Laboratory data

## Cd (P63/mmc, load 0.098 N)
Experimental results
Vickers hardness: 0.235 GPa